| Material | Eg (eV) |
|---|---|
| Ag₂ZrF₂(SeO₃)₂ | 3.12 |
| Na₃BiO₄ | 2.61 |